| formula | elastic constant C23 [GPa], measured |
|---|---|
| Si(NiO2)2 (Pnma, 293 K) | 110 |